Potassium iodate (KIO3) is a wide-gap material. Its gap is 4.02 eV.

Eg(AgBr0.75I0.25) = 2.45 eV.

Cs2SnI5.28Cl0.72 (Eg = 1.38 eV) is a semiconductor.

The valence and conduction bands of AgI (wurtzite) are separated by 3.0 eV.